For HfNi₂Sn, the band gap is zero. What is the band gap of SnI₂? It is about 2.4 eV. Ni₃Sn₂S₂ is a metallic conductor, and has no band gap. Nb₅GaSn₂ has a band gap of 0 eV. It is a metal. For KGaSnS₄, Eg = 2.1 eV. Pb0.85Sn0.15Te is characterized by a band gap of 0.11 eV. SnSe0.8Te0.2 is a semiconductor whose band gap is about 0.6 eV. The valence and conduction bands of Ag₂BaSnS₄ are separated by 1.88 eV. Sn1.03Te is a narrow-gap material whose band gap is around 0.21 eV. Cs2SnCl5.77Br0.23 (Eg = 4.63 eV) is a wide-gap material.